Reported measurements

| formula | value [1e-5 kbar^-1], experimental |
|---|---|
| Si2N2O (Cmc21, powder, along c): Average linear compressibility along the c axis (the polar axis of Cmc21), -(1/c)(dc/dP), for pressures up to 23 kbar; positive means the axis shortens under pressure | 25 |